Band-gap energy
- Co(IO3)2: 3.7 eV
- Ag2WO4: 3.21 eV
- Sr2MgWO6: 3.6 eV
- SnPbO3: 2.8 eV
- Ga4B2O9: 4.46 eV
- Bi7O5F11: 4.05 eV
- Mg(SbO3)2: 4.05 eV
- LaCoAsO: 0 eV
- Sr2MnGe2OS6: 3.2 eV
- Na2Ta4O11: 4.3 eV